- Li (Im-3m, polycrystal, 303 K): Fractional change in the resistance of polycrystalline Li per unit equal biaxial strain in the plane normal to the current, at fixed length (tensile strain positive, so lateral stretching lowers the resistance). Solved from the measured tension and hydrostatic pressure coefficients of the observed resistance near room temperature; it includes the purely geometric part, which is -2: value (measured) -3.2 1 (dR/R per unit strain)